Gallium(III) iodate (Ga(IO3)3) is a wide-gap material with a band gap of about 3.94 eV. Take the band gap of Ga0.51In0.49P to be about 1.9 eV. Consider calcium thiogallate (CaGa2S4), which has a band gap of around 4.2 eV. The accepted value for the band gap of Cu0.59Ga0.575Ge0.42S2 is approximately 2.41 eV.